Reported measurements

compound	unit cell (lab-measured)
As2PdF12 (P-1)	a = 5.009 Å, b = 5.383 Å, c = 8.649 Å
Ca5P3ClO12 (P63/m)	a = 9.52 Å, c = 6.85 Å, 12.80 Å³ per atom
RbPtF6 (R-3, 100 K)	c = 7.54 Å
LaSe (Fm-3m)	a = 6.063 Å
Mo0.760Ti0.226C0.014 (Im-3m)	a = 3.155 Å
ScGaZnO4 (R-3m)	a = 3.26 Å, c = 25.91 Å
Yb2O3 (I213)	a = 10.39 Å, 14.02 Å³ per atom
LuCu5 (F-43m, powder)	a = 6.97 Å